The bandgap in calcium monosulfide (CaS) amounts to approximately 4.4 eV.

Going from antimony(III) sulfide to Tl2Ge2S5, the bandgap rises from 1.7 eV to 2.6 eV.

The conduction band of magnesium thioaluminate (MgAl2S4) lies 4.14 eV above its valence band.